Bi(SbTe2)3
Bandgap: 0.17 eV

RuSb2Te
Bandgap: 1.2 eV

rubidium telluride (Rb2Te)
Bandgap: 3.3 eV

ZnGaTe2
Bandgap: 1.2 eV

Cd0.9482Zn0.0518Te
Bandgap: 1.54 eV

rubidium hexaiodotellurate
Bandgap: 1.43 eV

Cd0.245Hg0.755Te
Bandgap: 0.14 eV

lanthanum orthotellurate
Bandgap: 4.3 eV

Cu0.75Ag0.2InTe2
Bandgap: 0.93 eV

tantalum(IV) telluride
Bandgap: 0 eV